Table 4. Band gap of some solids
Material	Eg (eV)
Ag6PS5Br	1.95
Rb2SnBr5.5I0.5	2.29
Cs2TeBr6	2.2
CsBr	7.3
CsPbBr2.4Cl0.6	2.41
Cs2SnCl4.25Br1.75	3.77
TiOBr	1.65
BaBrF	8.3
Cs4PbBr6	3.9
CsSn2Br5	3.3